Some typical values of the band gap are 2.05 eV for GaSe, 2.67 eV for CsCdTbSe₃, 2.58 eV for Ba₃Sc₂Ag₂Se₂O₅, 1.1 eV for ZrSe₃, 0.17 eV for GaV₄Se₈, 1.86 eV for ZnLa₂Se₄, 3.72 eV for Ag₂SeO₃, 1.46 eV for Gd₄O₄Se₃, 2.54 eV for Li₂In₂SiSe₆ and 0.3 eV for PbSe0.5Te0.5.